| compound | refractive index, experimental |
|---|---|
| Al0.097Ga0.903As (F-43m, at 1550 nm, zinc blende, 293 K) | 3.3 |
| Na0.93Li0.07Al0.89Fe0.07Mn0.06As0.99O4.07H0.07F0.90 (C2/c, at 589 nm, least principal value) | 1.6 |
| CaSiSnO5 (C2/c, at 589 nm, middle principal value) | 1.8 |
| SrMoO4 (I41/a, at 600 nm, in the basal plane) | 1.9 |